| Crystal | Bandgap (eV) |
|---|---|
| strontium nickel tungstate (Sr2NiWO6) | 3.17 |
| trinickel phosphide | 0 |
| nickel(II) fluoride (NiF2) | 9.0 |
| LaNi2Cu3 | 0 |
| YbNi2 | 0 |
| MgNi3C | 0 |